For gallium(II) telluride, the band gap is 1.66 eV.

The band gap in YCuTe2 amounts to approximately 0.6 eV.

Sn1.03Te is characterized by a band gap of 0.21 eV.

Take the band gap of Bi0.3Sb1.7Te3 to be approximately 0.2 eV.

It takes 0.6 eV to lift an electron across the band gap of CoGeTe.

The band gap of Bi2Te1.6S1.4 is 0.2 eV.